Table 3. Gap of some solids
Material	E_g (eV)
Sr2V2O7	2.97
OV3Zr3	0